Table 4. Band gap of some solids
Material	E_g (eV)
Cu2ZnSiTe4	1.47
Sr2ZnMoO6	2.7